compound & method & work function [eV] \\
\hline
GaGeTe (R-3m, nanostructure, 2 layers, 2.2 nm) & experiment & 5 \\
WS2 (P63/mmc, monolayer, 2H monolayer) & experiment & 4.2 \\
Pt (Fm-3m, (111) face) & experiment & 6.1 \\
ZrC (Fm-3m) & experiment & 3.5 \\
ZnO (P63mc, film, (10-10) face) & experiment & 4.5 \\
SnO2 (P42/mnm, surface, (101) face, rutile) & experiment & 5.7 \\
Co3O4 (Fd-3m, film) & experiment & 5.7 \\
Mo (Im-3m) & experiment & 4.4 \\
Pt (Fm-3m, (100) face) & experiment & 5.8 \\
LaB6 (Pm-3m, (111) face, 300 K) & experiment & 2.8 \\
Pt (Fm-3m, (110) face) & experiment & 5.5 \\
Al (Fm-3m, surface, (110) face, fcc) & experiment & 4.3 \\
Cu(BiO2)2 (P4/ncc, film) & experiment & 5.8 \\
La0.7Sr0.3MnO3 (R-3c, surface, perovskite, 300 K) & experiment & 4.9 \\
MoTe2 (P21/m, film, 10.7 nm, (001) face, 1T' (monoclinic)) & experiment & 4.2 \\
GeS (Pnma) & experiment & 5.3 \\
ZnO (P63mc, surface, (10-10) face, wurtzite, 100 K) & experiment & 4.5 \\
Na (Im-3m, film, 2.57 nm, 80 K) & experiment & 2.4 \\
NiAl (Pm-3m, (110) face) & experiment & 4.8 \\